Nd₄Se₃O₄ is a semiconductor. Its bandgap is 1.87 eV. Take the bandgap of Ba₂B₅O₉Cl to be 6.56 eV. C₅H₆ClN₃O₂ has a 2.87 eV bandgap. What is the bandgap of BaTa₂O₆? It is around 4.1 eV. Take the bandgap of Sb₂PbO₆ to be 3.54 eV. GdMnO₃ is a semiconductor whose bandgap is around 1.2 eV. Gd₂SiO₅ possesses a bandgap of around 5.95 eV. Consider Li₂CuMo₂O₈, which has a bandgap of 1.54 eV. With a bandgap of about 4.84 eV, Rb₃Na(MoO₄)₂ is a wide-gap material. SnO is known to have a bandgap of 0.7 eV.